Reported measurements

AgPb22SbTe24 (Fm-3m, NaCl-type (rock salt), Ag/Sb/Pb disordered on cation site) | experimental | unit cell a = 6.44 Å